[experimental] CeC2 (I4/mmm): unit cell = a = 3.878 Å, c = 6.488 Å
[experimental] Te2Br0.76Cl0.24 (Pnma, 293 K): unit cell = a = 14.989 Å, b = 4.007 Å, c = 12.797 Å
[experimental] Zn5Te2Se3 (F-43m, 200 nm): unit cell = a = 5.84 Å
[experimental] SbO2 (Pna21): unit cell = a = 5.434 Å, b = 4.809 Å, c = 11.779 Å, 12.83 Å³ per atom
[experimental] FeAl3 (C2/m, powder, monoclinic, 303 K): unit cell = a = 15.488 Å, b = 8.085 Å, c = 12.492 Å
[experimental] GdGaO3 (Pnma, 295 K): unit cell = b = 7.606 Å
[experimental] PrScGe (I4/mmm, powder, 295 K): unit cell = a = 4.33 Å, c = 15.895 Å
[experimental] CoSO4 (Cmcm, powder, 298 K): unit cell = a = 5.198 Å